| Crystal | Energy gap (eV) |
|---|---|
| erbium manganite (ErMnO3) | 1.6 |
| Li2MnO3 | 2.17 |
| BaMnSnS4 | 1.9 |
| Mn4Si7 | 0.6 |